| formula | unit cell, measured |
|---|---|
| RuS1.92 (Pa-3) | a = 5.63 Å |
| NaFe3P3O12 (C2/c) | 11.54 Å³ per atom |
| Y2Zn17 (R-3m) | a = 8.971 Å, c = 13.139 Å |
| H6C6Br2O3 (C2/c, 293 K) | 12.82 Å³ per atom |
| NbCrN (P4/nmm) | a = 3.029 Å, c = 7.36 Å |
| MgHg2 (I4/mmm) | a = 3.838 Å, c = 8.799 Å, 21.60 Å³ per atom |
| Na0.71CoO2 (P63/mmc, hexagonal layered) | a = 2.83 Å, c = 10.97 Å |
| C26H22N4O2 (P-1, 150 K) | a = 7.82 Å, b = 8.619 Å, c = 9.201 Å |
| H8C3N2O (P21212, 100 K) | a = 4.91 Å, b = 10.852 Å, c = 4.577 Å, 8.71 Å³ per atom |
| K3HS2O8 (C2/c, 12 K) | 13.83 Å³ per atom |
| C7H4NiO2S7 (C2/c) | 15.38 Å³ per atom |
| InAs0.6P0.4 (F-43m, 300 K) | a = 5.987 Å |